{"formula": "Eu3Ag2Sn2Se8 (I-43d, powder, diffuse reflectance, 300 K)", "source": "lab-measured", "smallest direct gap [eV]": 2.1}
{"formula": "Cs2AgBiBr6 (Fm-3m, film, optical absorption)", "source": "lab-measured", "smallest direct gap [eV]": 2.5}
{"formula": "Fe0.261Ni0.739O (Fm-3m, film, UV-vis transmittance)", "source": "lab-measured", "smallest direct gap [eV]": 3.4}
{"formula": "YBiO3 (Fm-3m, film, defective fluorite-type cubic, spectroscopic ellipsometry and optical transmission)", "source": "lab-measured", "smallest direct gap [eV]": 3.6}
{"formula": "Al0.326Ga1.674O3 (C2/m, film, generalized ellipsometry)", "source": "lab-measured", "smallest direct gap [eV]": 5.3}
{"formula": "AgBi2I7 (Fd-3m, UV-vis absorption)", "source": "lab-measured", "smallest direct gap [eV]": 1.8}
{"formula": "TiO2 (I41/amd, doped, anatase, ARPES, 20 K)", "source": "lab-measured", "smallest direct gap [eV]": 4.0}
{"formula": "AgBi(PSe3)2 (R-3, micro-thermoreflectance, 20 K)", "source": "lab-measured", "smallest direct gap [eV]": 1.7}
{"formula": "ZnP2 (P43212, at an unstated temperature)", "source": "lab-measured", "smallest direct gap [eV]": 2.5}
{"formula": "AlP (F-43m, experimental value from Madelung's handbook)", "source": "lab-measured", "smallest direct gap [eV]": 3.6}
{"formula": "SnS0.9Se0.1 (Pnma, orthorhombic, UV-Vis transmission)", "source": "lab-measured", "smallest direct gap [eV]": 1.3}
{"formula": "CuNbO3 (C2/m, powder, diffuse reflectance)", "source": "lab-measured", "smallest direct gap [eV]": 2.1}